Table 9. Band gap of some solids
Material	E_g (eV)
LiGa2Rh	0
Li3Bi	0.7